Band-gap energy
- Cs3Bi0.96Sb1.04Br9: 2.47 eV
- Cs2SnCl5.77Br0.23: 4.63 eV
- cesium cadmium chloride (CsCdCl3): 4.75 eV
- cesium platinum iodide (Cs2PtI6): 1.3 eV
- Cs2Sn2S6: 2.44 eV
- cesium titanium iodide (Cs2TiI6): 1.02 eV